The forbidden gap is 1.51 eV for CdIn2Se4 (α), 1.61 eV for Cd0.97Be0.03Te, 2.1 eV for MnCdTe2 and 2.5 eV for CdDy2S4.